C₄H₄N₆O₅ is a semiconductor with a forbidden gap of around 2.45 eV. K₃GeS₃(OH)(H₂O) has a forbidden gap of about 3.7 eV.